Reported measurements

By experiment, one obtains for BaTi2O5 (C2, roughly, at an unstated temperature, from the optical absorption edge, on a single crystal) an optical gap of 3.4 eV.
By experiment, one obtains for YbNbO4 (C2/c, from a fit with excitons, not a Tauc plot, at room temperature, by diffuse reflectance, on a powder) an optical gap of 4.9 eV.
Measurements on Ba3V2O8 (R-3m, powder, diffuse reflectance edge) yield an optical gap of 3.57 eV.
By experiment, one obtains for ScCuO2 (R-3m, 3-layer polytype, film, optical transmission) an optical gap of 3.7 eV.